{"formula": "LaPdSb (P63mc, hexagonal, ordered puckered Pd/Sb layers, 300 K)", "source": "measured", "unit cell": "a = 4.613 Å, c = 8.147 Å"}
{"formula": "SnSb (R-3m)", "source": "measured", "unit cell": "a = 4.307 Å, c = 10.721 Å, 28.70 Å³ per atom"}
{"formula": "ZrPtSi (Pnma, powder)", "source": "measured", "unit cell": "a = 6.597 Å, b = 3.902 Å, c = 7.54 Å"}
{"formula": "Ho2MnNiO6 (P21/c, powder, 295 K)", "source": "measured", "unit cell": "a = 5.21 Å, b = 5.529 Å"}
{"formula": "Li2BaPb (Pmmn, 295 K)", "source": "measured", "unit cell": "a = 7.17 Å, b = 4.965 Å, c = 6.452 Å"}
{"formula": "C8H20AuF6N4P (C2/m, 90 K)", "source": "measured", "unit cell": "a = 12.255 Å, b = 7.216 Å, c = 8.599 Å"}
{"formula": "CaTiGeO5 (P21/c, 293 K)", "source": "measured", "unit cell": "a = 6.649 Å"}
{"formula": "CoAs2S6N6F18 (P21/c)", "source": "measured", "unit cell": "17.11 Å³ per atom"}
{"formula": "ZnP2 (P41212)", "source": "measured", "unit cell": "a = 5.08 Å, c = 18.59 Å, 19.99 Å³ per atom"}
{"formula": "YFeNi4 (P6/mmm)", "source": "measured", "unit cell": "a = 4.91 Å, c = 4.005 Å"}
{"formula": "C26H12Cl4GaS14 (P21/m, 296.1 K)", "source": "measured", "unit cell": "a = 7.063 Å, b = 34.578 Å, c = 7.607 Å"}
{"formula": "NaInSe2 (R-3m)", "source": "measured", "unit cell": "a = 3.972 Å, c = 20.89 Å, 23.79 Å³ per atom"}
{"formula": "MgSiN2 (Pna21, powder, 293 K)", "source": "measured", "unit cell": "a = 5.282 Å, b = 6.459 Å, c = 4.986 Å"}
{"formula": "H3C5S2N2 (P21, 296 K)", "source": "measured", "unit cell": "12.43 Å³ per atom"}
{"formula": "AuBr (I41/amd)", "source": "measured", "unit cell": "a = 6.94 Å, c = 9.252 Å, 27.85 Å³ per atom"}
{"formula": "CdAg3 (Fm-3m, 303 K)", "source": "measured", "unit cell": "a = 4.14 Å"}
{"formula": "TmB2C2 (P4/mbm, polycrystal)", "source": "measured", "unit cell": "c = 3.477 Å"}
{"formula": "Mn2CrPb2O9 (P-1)", "source": "measured", "unit cell": "12.99 Å³ per atom"}
{"formula": "Cr0.9Mo0.1Si2 (P6222, 94% dense)", "source": "measured", "unit cell": "a = 4.447 Å, c = 6.384 Å"}
{"formula": "Mg0.98Zn1.02O2 (P63mc)", "source": "measured", "unit cell": "c = 5.14 Å"}
{"formula": "GdB4 (P4/mbm, powder, 295 K)", "source": "measured", "unit cell": "a = 7.145 Å, c = 4.048 Å"}
{"formula": "Li2U3P2O15 (I41/amd)", "source": "measured", "unit cell": "a = 7.111 Å, c = 25.041 Å, 14.39 Å³ per atom"}
{"formula": "Ba3Lu2O5H2 (I4/mmm, Ba3Bi2O5I2-type tetragonal, 200 K)", "source": "measured", "unit cell": "a = 4.329 Å, c = 22.597 Å"}
{"formula": "Sc0.9Y0.1Al3 (Pm-3m)", "source": "measured", "unit cell": "a = 4.114 Å"}